Laboratory data

## CeNiSnH (Pnma, powder, orthorhombic TiNiSi-type, for Ce)
Experimental results
ordered moment: 1.37 μB

## Nd2CuO4 (I4/mmm, powder, for Cu, 80 K)
Experimental results
ordered moment: 0.46 μB

## Fe (Im-3m, by neutron scattering, for Fe)
Experimental results
ordered moment: 2.2 μB

## SrFe2As2 (Fmmm, orthorhombic (low temperature), for Fe)
Experimental results
ordered moment: 0.8 μB

## MnGeCoNi (Fm-3m, for Co, 6 K)
Experimental results
ordered moment: 0.97 μB

## LiMnPO4 (Pnma, olivine, for Mn)
Experimental results
ordered moment: 4.29 μB

## CeRh2Si2 (I4/mmm, for Ce)
Experimental results
ordered moment: 1.5 μB

## Mn3.1Ge0.9 (I4/mmm, for Mn, 295 K)
Experimental results
ordered moment: 1.8 μB

## CoV3O8 (Ibam, alpha, orthorhombic Ibam, for Co, 5 K)
Experimental results
ordered moment: 3.53 μB

## SrCo1.7Ni0.3As2 (I4/mmm, for Co)
Experimental results
ordered moment: 0.2 μB

## HoFe9.5Mo2.5 (I4/mmm, for Fe, 6 K)
Experimental results
ordered moment: 0.9 μB

## Tb2Co2Al (Immm, polycrystal, for Tb, 2 K)
Experimental results
ordered moment: 8.86 μB

## Co2TiSn (Fm-3m, for Co)
Experimental results
ordered moment: 1.03 μB

## Nd2(Zn2Ge)3 (P-62m, powder, for Nd, 1.5 K)
Experimental results
ordered moment: 2.2 μB

## Mn (I-43m, for Mn)
Experimental results
ordered moment: 0.6 μB

## Sr2CoClO3 (P4/nmm, powder, for Co, 3 K)
Experimental results
ordered moment: 2.82 μB